Band gap
- ErIr₄B₄: 0 eV
- Ba₂Cd(BO₂)₆: 4.59 eV